Re7B3
Gap: 0 eV

SnB2O3F2
Gap: 5.1 eV